LaCd3P3 is a semiconductor with a bandgap of 0.73 eV. FePSe3 possesses a bandgap of approximately 1.3 eV. Another example is copper selenophosphate, with a bandgap of around 1.35 eV. The bandgap in NH4H2PO4 amounts to 6.8 eV.